For NaBiO3, the energy gap is 2.6 eV.

ScV0.1P0.9O4 possesses an energy gap of around 4.24 eV.

V2O5 exhibits an energy gap of approximately 2.24 eV.

Pb2VO2(SeO3)2Cl's energy gap is about 2.41 eV.

ReO3 is a metallic conductor, and has no energy gap.

TbO2 possesses an energy gap of 2.0 eV.